Table 9. Band gap of some solids
Material	Eg (eV)
MnS2	2.0
ErMnO3	1.6